Energy gap
- BaNbO2N: 1.7 eV
- MnV2O6: 1.31 eV
- Gd2MoO6: 3.28 eV
- FeVO4: 2.1 eV
- La3WO6Cl3: 3.84 eV
- Ce2O3: 2.4 eV
- BiB2O4(OH): 4.28 eV
- In(OH)3: 5.15 eV
- Sn(IO3)4: 3.96 eV
- Tb4O4Se3: 1.38 eV